- Ag (Fm-3m, from the melting curve's slope, on 99.95% pure silver): volume change on melting (experimental) 5.02 %
- Nd (Im-3m): volume change on melting (experimental) 0.9 %